The band gap is 0 eV for Pd17Se15 and 0 eV for CuPd.